Rh5Y is metallic, so its band gap is 0 eV.

The band gap of AgYSiS4 is 3.18 eV.

YMoB4 is a narrow-gap material with a band gap of about 0.28 eV.

YMo6S8 has a band gap of 0 eV. It is a metal.

The band gap of Y2Co17 is 0 eV, as it is metallic.

It takes approximately 0.32 eV to lift an electron across the band gap of Y4Ti(SeO)4.

YNiBC is a metal (E_g = 0 eV).

AgY is a metal (E_g = 0 eV).

Another example is Ba2YTaO6, with a band gap of approximately 4.6 eV.

YVSe2O8 is a semiconductor whose band gap is 2.7 eV.